Pb0.97Ge0.03Se is characterized by a gap of 0.25 eV.

HfS0.4Se1.6 is characterized by a gap of about 1.35 eV.

The valence and conduction bands of Ag3AuSe2 are separated by around 0.9 eV.

Pb3Se2Br2 is a semiconductor. Its gap is approximately 1.48 eV.